Values from experiment

formula & method & value [Zn atoms per formula unit (nominal x)] \\
\hline
Sr3GaSb3 (P21/c, polycrystal, 98% dense): Solubility of Zn on the Ga site: the highest nominal x in hot-pressed Sr3Ga(1-x)Zn(x)Sb3 at which X-ray diffraction shows no Zn-bearing second phase. At x = 0.10 SrZn2Sb2 appears, so the limit lies below 0.10; the amount actually dissolved was not measured and may be less than nominal & experiment & 0.07 \\